PrRu₄Sb₁₂
Forbidden gap: 0 eV

CePt₅
Forbidden gap: 0 eV

PtBiSe
Forbidden gap: 0 eV

UPt₂Si₂
Forbidden gap: 0 eV

PtTa
Forbidden gap: 0 eV

PtGa₂
Forbidden gap: 0 eV

Cs₂PtCl₆
Forbidden gap: 2.16 eV

Ge₁₂Pt₄Th
Forbidden gap: 0 eV

Tl₂Pt₃
Forbidden gap: 0 eV

Al₂Pt
Forbidden gap: 0 eV